[experimental] N4H16CuC4O8Cl2 (P-1, 293 K): unit cell = 9.48 Å³ per atom
[experimental] Cr5NiS8 (C2/m): unit cell = b = 3.414 Å
[experimental] C15H11 (P-1, 150 K): unit cell = 10.15 Å³ per atom
[experimental] AgNO3 (Pbca): unit cell = a = 6.995 Å, b = 7.328 Å, c = 10.118 Å, 12.97 Å³ per atom
[experimental] Nd4Sb3 (I-43d): unit cell = a = 9.37 Å, 29.38 Å³ per atom
[experimental] TbZnAsO (P4/nmm, powder): unit cell = a = 3.957 Å, c = 8.841 Å
[experimental] Dy2Al3Si2 (C2/m): unit cell = a = 10.144 Å, b = 4.028 Å, c = 6.58 Å
[experimental] C14H18CoN2O5 (P1, 296 K): unit cell = 11.05 Å³ per atom
[experimental] ZnSb (Pbca): unit cell = a = 6.218 Å, b = 7.741 Å, c = 8.115 Å, 24.41 Å³ per atom
[experimental] ZnH6C2S2O6 (Cc, 295 K): unit cell = 10.58 Å³ per atom
[experimental] BaZn2As2 (I4/mmm, film): unit cell = a = 4.128 Å
[experimental] SrZn2As2O8 (P21/c): unit cell = 14.89 Å³ per atom
[experimental] VOCl (Pmmn, orthorhombic layered oxyhalide (FeOCl type)): unit cell = a = 3.78 Å, b = 3.3 Å, c = 7.91 Å
[experimental] OsB2 (Pmmn, powder, orthorhombic): unit cell = a = 4.685 Å, b = 2.873 Å, c = 4.077 Å
[experimental] NH13CdC6O9 (P21, 298 K): unit cell = 9.04 Å³ per atom
[experimental] Li2Te (Fm-3m): unit cell = a = 6.504 Å, 22.93 Å³ per atom